Measured properties

Cu0.405Ag0.595I (F-43m) | measured | unit cell a = 6.332 Å
TmCo2B2C (I4/mmm, polycrystal, 295 K) | measured | unit cell a = 3.473 Å, c = 10.647 Å
PbO (P4/nmm, 300 K) | measured | unit cell c = 5.023 Å
YRhAl (Pnma, powder, orthorhombic TiNiSi-type, Pnma setting) | measured | unit cell a = 6.854 Å, b = 4.179 Å, c = 7.929 Å
NdSi2Ni2 (I4/mmm) | measured | unit cell a = 4.028 Å, c = 9.603 Å, 15.58 Å³ per atom
CeHSe (P63/mmc) | measured | unit cell a = 4.064 Å
CuBi(WO4)2 (P1) | measured | unit cell a = 6.074 Å, b = 6.083 Å, c = 5.006 Å
NpMn2 (Fd-3m) | measured | unit cell a = 7.23 Å, 15.75 Å³ per atom